What is the bandgap of Hg₃AsS₄Br? It is 2.43 eV. $E_g$(SrHgGeSe₄) = 2.42 eV.